Table 1. Band gap of some solids
Material	Eg (eV)
ThNi2B2C	0
TaB	0
GdAl3(BO3)4	7.08
Bi(BO2)3	4.55
AlBMo	0
RbZn2BO3Cl2	6.26
Pd5B2	0
BaAl2B2O7	6.19
CeCrB4	0
MgB2	0